| Material | Bandgap (eV) |
|---|---|
| CsHgNCl₂O₃ | 3.1 |
| Cs3Bi1.6Sb0.4Br9 | 2.52 |
| CsPbBr2.1Cl0.9 | 2.47 |
| CsPb₂Br₅ | 3.4 |
| CsBe₂BO₃F₂ | 8.23 |
| CsCu₅S₃ | 1.41 |